Experiments find that GdV6Sn6 (P6/mmm) has a unit cell of a = 5.54 Å, c = 9.2 Å.
Experiment gives Ca0.6Sr0.4TiGeO5 (P21/c, 298 K) a unit cell of b = 8.96 Å.
Experiments find that Ag2PS3 (P21/c) has a unit cell of 20.9 Å³ per atom.
Experiment gives SrAl2Ge2 (P-3m1, powder, trigonal CaAl2Si2-type, 300 K) a unit cell of a = 4.22 Å, c = 7.45 Å.
Experiments find that Ti3SnC2 (P63/mmc, polycrystal) has a unit cell of a = 3.13 Å, c = 18.64 Å.
Experiments find that CaLa2B10O19 (C2) has a unit cell of 10.3 Å³ per atom.
Experiment gives TbMn2 (Fd-3m) a unit cell of a = 7.62 Å, 18.4 Å³ per atom.
Experiment gives FeBiO3 (R3c, 10 K) a unit cell of a = 5.57 Å, c = 13.84 Å, 12.4 Å³ per atom.